CdGeAs₂ is known to have a bandgap of approximately 0.53 eV.

The bandgap in Zn0.11Cd0.89Se amounts to 1.82 eV.

CdTl₂Se₄ is known to have a bandgap of around 0.84 eV.

Consider CdP₄, which has a bandgap of about 1.0 eV.